cobaltous chloride
Band gap: 3.35 eV

Zn2NCl
Band gap: 3.21 eV

niobium(V) chloride
Band gap: 2.7 eV

CsTl0.84Cl3
Band gap: 2.5 eV

rubidium hexachlorostannate(IV) (Rb2SnCl6)
Band gap: 4.42 eV

Y2C2Cl2
Band gap: 0 eV